Table 9. Bandgap of some solids
Material	$E_g$ (eV)
Na3In2P3	1.27
LiIn2CuSe4	1.5
Sr2InSbO6	4.2
In2FeS3.6Se0.4	1.33
CuInTe2	0.95
Mg2In	0